Table 2. Energy gap of some solids
Material	$E_g$ (eV)
Sr2MgMoO6	2.7
MgAl2S4	4.14